Laboratory data

As measured, Na2CaS2O8 (C2/c, powder, at 589 nm, greatest principal value) is found to have a refractive index of 1.5.